For Dy2Mo2O7, E_g = 0.17 eV. Lu0.5Tb0.5VO4 has a 3.0 eV band gap. KOs2O6 has a band gap of 0 eV. It is a metal. Ba5Nb4O15 exhibits a band gap of 3.8 eV. Take the band gap of PbSbO2Br to be 2.67 eV. Ba3In2Cu2S2O5 is a semiconductor whose band gap is 1.77 eV.